Some typical values of the band gap are 0 eV for Al6Re, 0 eV for V3Re7, 0 eV for LaRh3Si2, 0 eV for LaRhSi2, 0 eV for Cr3Rh and 0 eV for CeRhGe3.